For NiAl3, the bandgap is zero.

Si2Al4O4N4 ($E_g$ = 5.0 eV) is a wide-gap material.

LiAlSe2 is a wide-gap material whose bandgap is 3.6 eV.

LaAlGe is metallic, so its bandgap is 0 eV.

For UAl3, the bandgap is zero.

Cu3Al2 is a metallic conductor, and has no bandgap.